The band gap is 2.35 eV for Rb₆Ta₄S₂₅, 2.48 eV for Rb₃Sb₂Br₉, 0 eV for Rb, 4.84 eV for Rb₃Na(MoO₄)₂, 1.0 eV for Rb₃Sb, 4.42 eV for Rb₂SnCl₆, 1.36 eV for RbBiS₂, 2.07 eV for RbSnAsS₅, 1.75 eV for RbHgSbSe₃ and 2.19 eV for Rb₂TeBr₆.